CuBS2 exhibits a band gap of approximately 3.61 eV. Cu2GeS3 is a semiconductor whose band gap is 1.59 eV. The band gap of CdSc2S4 (2.3 eV) is narrower than that of CdGa2S4 (3.44 eV). KSbP2S6 has a wider band gap (2.9 eV) than Bi2Te1.6S1.4 (0.2 eV).